Measured properties

Task: give the experimental result for KH2PO4 (I-42d).
Answer: Vickers hardness 1.6 GPa

Q: What Vickers hardness has been measured for C (Fd-3m)?
A: 96 GPa.

Q: What Vickers hardness has been measured for BP (F-43m)?
A: 38 GPa.

Task: give the experimental result for CrB (Cmcm, (110) face, load 1.96 N).
Answer: Vickers hardness 23 GPa